Niobium(V) bromide possesses a band gap of about 2.0 eV. Calcium niobium oxynitride is known to have a band gap of 2.0 eV. Nb₂B₅ has no band gap: it is a metal. Niobium(IV) telluride (NbTe₂) is a metal, with no band gap.